Table 7. Band gap of some solids
Material	Eg (eV)
Ca3Fe2Cl2O5	2.08
Na3Sn2ClF6	3.88
Bi4ClI3O4	1.81
Bi1.5Sb0.5YO4Cl	2.1
cesium chloride	8.3
Rb2SnBr3Cl3	3.14
titanium(III) oxide chloride (TiOCl)	1.8
Cs2KBiCl6	3.35
nickel dichloride	4.7
gadolinium sesquichloride	0.85